## Zn(IO3)2 (P21, powder)
Experimental results
unit cell: b = 5.129 Å

## Ti7O13 (P-1)
Experimental results
unit cell: 10.52 Å³ per atom

## Mo4O11 (Pnma)
Experimental results
unit cell: a = 24.49 Å, b = 5.457 Å, c = 6.752 Å, 15.04 Å³ per atom

## Mg2PN3 (Cmc21, powder)
Experimental results
unit cell: b = 5.645 Å

## MnInO3 (P63cm, 10 K)
Experimental results
unit cell: a = 5.883 Å, c = 11.48 Å

## C16H18N2O9 (P1, 296 K)
Experimental results
unit cell: 9.63 Å³ per atom

## V0.95CoSb (F-43m, 95.67% dense)
Experimental results
unit cell: a = 5.772 Å

## SrNd2Al2O7 (I4/mmm)
Experimental results
unit cell: a = 3.724 Å, c = 19.938 Å

## Na2Po (Fm-3m)
Experimental results
unit cell: a = 7.473 Å

## C4H14Cl2CoN2O6 (P21/c, 120 K)
Experimental results
unit cell: a = 9.533 Å

## TiCdO3 (R-3)
Experimental results
unit cell: a = 5.248 Å, c = 14.907 Å, 11.85 Å³ per atom

## Li0.07Ni0.93O (Fm-3m)
Experimental results
unit cell: a = 4.168 Å